BaTiSe3
Band-gap energy: 0.2 eV

CsCdTbSe3
Band-gap energy: 2.67 eV

TlInSe2
Band-gap energy: 1.21 eV

Fe0.17ZrSe2
Band-gap energy: 0.43 eV